The forbidden gap in CsPb2Cl3.57Br1.43 amounts to around 4.1 eV. Au2Pb is a metallic conductor, and has no forbidden gap. How wide is the forbidden gap in lead hexaferrite (PbFe12O19)? It's about 2.3 eV. For Pb3Nb2O8, the forbidden gap is about 2.72 eV. Another example is Li2PbGeS4, with a forbidden gap of 2.41 eV. For Pb3P2S8, E_g = 2.4 eV.